Experimental results

[experimental] NaCl (Fm-3m, polycrystal, 300 K): Cell volume of rock-salt NaCl at 10.31 GPa and 300 K relative to that at ambient pressure, V/V0 (below 1 is contraction); pressure derived from simultaneously measured sound speeds and density: value = 0.786 1
[experimental] Al2CoO4 (Fd-3m, powder): Inversion parameter of CoAl2O4 annealed at 750 degC and quenched: the number of Co atoms on octahedral Al sites per formula unit, each paired with an Al on a tetrahedral Co site (0 for the ideal normal spinel): value = 0.11 1
[experimental] CeTe (Fm-3m): Volume of CsCl-type (Pm-3m) CeTe at the middle of the transition's hysteresis loop (55 kbar), as a fraction of the zero-pressure rocksalt volume; the rocksalt phase has 0.93 at the same pressure: value = 0.84 1
[experimental] ZrSiS (P4/nmm, tetragonal PbFCl-type): B0' from equation-of-state fit to tetragonal phase volume: value = 5.1 1